Zr3N4 (I-43d)
Band gap: 1.6 eV

Zr0.8Ti0.2S3
Band gap: 1.65 eV